Table 7. Bandgap of some solids
Material	Eg (eV)
ScNbO4	4.8
Zn2SiO4	5.4
Ni3V2O8	2.29
Sc2O3	6.0
Sr3Fe2Cl2O5	2.2
SnO2	3.6